Sr3.00N0.92O0.060Sb1.00 is characterized by a gap of 1.15 eV. Eg(lutetium nitride) = 1.6 eV. Li0.5Zn0.5Ge1.5Ga0.5N3 exhibits a gap of around 3.27 eV. With a gap of around 4.7 eV, SrLiAl3N4 is a wide-gap material.